Zr₄Al₃
Band gap: 0 eV

Al₂Mg₃
Band gap: 0 eV

YAl₃(BO₃)₄
Band gap: 7.5 eV

Al₅C₃N
Band gap: 2.2 eV

FeGa2.724Al0.276
Band gap: 0.42 eV

CoAl
Band gap: 0 eV